In the laboratory, CaMg(SiO3)2 (C2/c, from the absorption and Stokes shift) shows a Eu2+ emission energy of 2.77 eV.